| Compound | Band gap (eV) |
|---|---|
| GaAs0.2Sb0.8 | 0.68 |
| SrGa₂Te₄ | 0.93 |
| EuGa₂Te₄ | 1.1 |
| Li0.9Zn0.1Ge1.9Ga0.1N3 | 3.72 |
| Cu0.68Ga0.64Ge0.35S2 | 2.3 |
| Li₃GaP₂ | 2.18 |